Some typical values of the band gap are 0.59 eV for Ge0.914Sn0.086, 1.7 eV for SnWO4 (α), 0.76 eV for SnSe0.9Te0.1 and 0.93 eV for SnSe0.87S0.1I0.03.